How wide is the band gap in Ba₂ZnCu₂(SeO)₂? It's around 2.22 eV.

For Pb0.97Ge0.03Se, E_g = 0.25 eV.

What is the band gap of SnS0.3Se0.7? It is about 0.91 eV.

SeTh has a band gap of 0 eV. It is a metal.